By experiment, one obtains for Ba3AlAs3 (Cmce, 200 K) a unit cell of b = 6.864 Å. Measurements on C6H8O5N3Cl (P-1, 298 K) yield a unit cell of 10.70 Å³ per atom. By experiment, one obtains for CrAsRh (P-62m) a unit cell of a = 6.384 Å, c = 3.718 Å, 14.58 Å³ per atom. Measurements on Cs2O (R-3m, powder) yield a unit cell of a = 4.256 Å, c = 18.99 Å. Measurements on Li12Mg3Si4 (I-43d) yield a unit cell of a = 10.688 Å, 16.06 Å³ per atom. Measurements on LaS2 (Pnma) yield a unit cell of a = 8.131 Å, b = 16.34 Å, c = 4.142 Å, 22.93 Å³ per atom. By experiment, one obtains for KCu4P3O12 (P-1) a unit cell of 11.85 Å³ per atom. Measurements on K2FeH12S2O14 (P21/c) yield a unit cell of 10.75 Å³ per atom. Measurements on HfSn2 (P6222, powder) yield a unit cell of a = 5.47 Å, c = 7.599 Å. Measurements on PbSeO4 (P21/c) yield a unit cell of b = 7.407 Å. Measurements on Ti4.922Ge2.173Al0.906 (P63/mcm) yield a unit cell of a = 7.571 Å, c = 5.233 Å. By experiment, one obtains for EuScCuTe3 (Cmcm, orthorhombic KZrCuS3 type, Cmcm setting, 293 K) a unit cell of a = 4.234 Å, b = 14.156 Å, c = 10.87 Å.